For CeRhIn5, the gap is zero. CeRh2 is a metallic conductor, and has no gap. U2RhIn8 is a metal ($E_g$ = 0 eV). What is the gap of Ge3Rh5? It has none, as it is a metal. Rh3Y7 has a gap of 0 eV. It is a metal. How wide is the gap in RhAsSb? It's around 0.4 eV.